BaAu2O4 (I41/a) | lab-measured | unit cell c = 10.25 Å
Cu2.02Zn0.91Sn1.04S2.08Se1.92 (I-4) | lab-measured | unit cell a = 5.55 Å, c = 11.12 Å
Mo (Im-3m, powder) | lab-measured | unit cell a = 3.15 Å
SrAgF4 (I4/mcm, powder) | lab-measured | unit cell a = 5.73 Å
Co3In2S2 (R-3m) | lab-measured | unit cell a = 5.32 Å, c = 13.68 Å
Mg1.98Li0.02Ge0.9Sn0.1 (Fm-3m) | lab-measured | unit cell a = 6.43 Å
VPt3 (I4/mmm) | lab-measured | unit cell a = 3.85 Å, c = 7.8 Å
KUCrO6 (P21/c, 293 K) | lab-measured | unit cell 15.3 Å³ per atom
Gd3Al7Ag2 (R-3m) | lab-measured | unit cell a = 5.57 Å, c = 26.38 Å, 19.7 Å³ per atom
La2NiO4 (I4/mmm) | lab-measured | unit cell a = 3.88 Å, c = 12.68 Å, 13.6 Å³ per atom
Ca0.75Tb0.25MnO3.036 (Pnma) | lab-measured | unit cell b = 7.49 Å
La2Sn5 (Cmmm, 293 K) | lab-measured | unit cell a = 4.62 Å, b = 35.8 Å, c = 4.69 Å, 27.7 Å³ per atom
C20H16 (P-1, 143 K) | lab-measured | unit cell a = 7.63 Å, b = 7.82 Å, c = 12.44 Å
C14H18CoN2O5 (P1, 296 K) | lab-measured | unit cell 11.5 Å³ per atom
Sb2P3O12 (P21/c, 293 K) | lab-measured | unit cell 12.8 Å³ per atom
H4C5O3 (P21/c, 293 K) | lab-measured | unit cell 10.3 Å³ per atom
ZrS2 (P-3m1, 1T layered) | lab-measured | unit cell c = 5.81 Å
C8H10ClN3O2 (P-1, 100 K) | lab-measured | unit cell 9.8 Å³ per atom
RuB2 (Pmmn, powder, orthorhombic) | lab-measured | unit cell a = 4.65 Å, b = 2.87 Å, c = 4.05 Å
Na5Ce(WO4)4 (I41/a, 300 K) | lab-measured | unit cell a = 11.59 Å, c = 11.52 Å
V0.2Ti0.8O2 (P42/mnm) | lab-measured | unit cell c = 2.96 Å
ZnO (P63mc, powder, wurtzite, 300 K) | lab-measured | unit cell c = 5.21 Å
UTl3 (Pm-3m) | lab-measured | unit cell a = 4.67 Å, 25.5 Å³ per atom
TlBi2 (P6/mmm, powder, hexagonal AlB2-type) | lab-measured | unit cell a = 5.68 Å, c = 3.37 Å